CFe₂Si₂Y₂ is a metal (E_g = 0 eV).

CuNi(CN)₄ has a forbidden gap of 2.7 eV.